Gd1.05Sc0.95Se3 is known to have a band gap of around 1.2 eV. Consider Gd₃Sc₂Ga₃O₁₂, which has a band gap of 6.4 eV. EuScCuS₃ is known to have a band gap of about 1.63 eV. Re₂Sc has no band gap: it is a metal. Ru₂Sc has a band gap of 0 eV. It is a metal. ScSi is a metal (Eg = 0 eV).